[experimental] BiOCl (P4/nmm, powder, tetragonal layered, UV-vis diffuse reflectance): band gap = 3.52 eV
[experimental] Sb2Se2.58S0.42 (Pnma, nanostructure, room-temperature UV-vis-NIR absorption): band gap = 1.21 eV
[experimental] SrTaO2N (I4/mcm): band gap = 2.2 eV
[experimental] H2 (P63/mmc, vacuum-ultraviolet absorption): band gap = 14.5 eV
[experimental] Lu0.5Ho0.5VO4 (I41/amd, diffuse reflectance): band gap = 3.68 eV
[experimental] CdTe (F-43m, band-edge photoluminescence (acceptor-bound exciton), 0 K): band gap = 1.59 eV
[experimental] YTaO4 (P2/c, powder, absorption edge and luminescence excitation): band gap = 5.1 eV
[experimental] OsAsS (P21/c, powder, optical, 300 K): band gap = 1.3 eV
[experimental] Cs2AgBiBr2.06I3.94 (Fm-3m, optical absorption): band gap = 2.04 eV
[experimental] LaGaO3 (Pnma): band gap = 4.4 eV
[experimental] BiOBr0.6I0.4 (P4/nmm, diffuse reflectance): band gap = 2.04 eV
[experimental] Ga0.796In0.204As0.173Sb0.827 (F-43m, infrared transmission): band gap = 0.55 eV
[experimental] LaCuSeO (P4/nmm, film, free-exciton photoluminescence peak (exciton bound by about 50 meV), 300 K): band gap = 2.89 eV
[experimental] NiO (R-3m, film, UV-visible absorption): band gap = 3.66 eV
[experimental] Al0.4Ga0.6N (P63mc, wurtzite, optical transmission, 295 K): band gap = 4.22 eV
[experimental] BiOI (P4/nmm, nanostructure, tetragonal layered, UV-visible diffuse reflectance): band gap = 1.89 eV
[experimental] Zn0.954Co0.046S (P63mc, nanostructure, UV-Vis): band gap = 3.45 eV
[experimental] Ti0.995V0.005O2 (I41/amd, diffuse reflectance): band gap = 3.21 eV
[experimental] Sr2FeGe2S6O (P-421m, powder, diffuse reflectance, 295 K): band gap = 2.24 eV
[experimental] Ti0.95Sb0.05O2 (P42/mnm, diffuse reflectance): band gap = 3.1 eV
[experimental] PtSe2 (P-3m1, monolayer, 1T monolayer, scanning tunneling spectroscopy, 8.5 K): band gap = 1.9 eV
[experimental] GdCrO3 (Pnma, powder, UV-Vis diffuse reflectance): band gap = 3.21 eV
[experimental] W0.98Bi0.02O3 (P21/c, nanostructure, UV-visible spectra): band gap = 2.52 eV
[experimental] Hg3AsSe4I (P63mc, optical absorption): band gap = 2.13 eV
[experimental] Ga2O3 (C2/m, monoclinic beta, optical transmission, 300 K): band gap = 4.68 eV
[experimental] TeO2 (Pbca, nanostructure, 2 layers, scanning tunnelling spectroscopy): band gap = 3.66 eV
[experimental] BaZrN2 (P4/nmm, polycrystal, optical absorption edge (diffuse reflectance)): band gap = 1.97 eV
[experimental] ZnFe2O4 (Fd-3m, film, UV-vis absorption): band gap = 1.9 eV
[experimental] GaSe0.34Te0.66 (P-6m2, nanostructure, hexagonal layered, photoluminescence, 300 K): band gap = 1.35 eV